Ba3In2Cu2Se2O5 has a 1.32 eV band gap. The accepted value for the band gap of Cu2Tl2SnS4 is 1.4 eV. Copper(II) tantalate (CuTa2O6) (E_g = 2.4 eV) is a semiconductor. Ag1.5Cu1.5PS4 (E_g = 2.37 eV) is a semiconductor. It takes about 2.3 eV to lift an electron across the band gap of BaCuTeF. Consider Cu2Ga4Te7, which has a band gap of approximately 1.04 eV.